The band gap is 1.92 eV for Ba2InSbSe5, 0.9 eV for In4S5, 0.22 eV for InTe, 0 eV for In3Ir, 4.36 eV for Ga1.8In0.2O3 and 0.7 eV for In3As1.989P1.011.